Gap
- ScV6Sn6: 0 eV
- Sc3CoC4: 0 eV